Consider magnesium silver antimonide (MgAgSb), which has a band gap of around 0.16 eV. Magnesium phosphide (Mg3P2) is a semiconductor with a band gap of around 1.6 eV.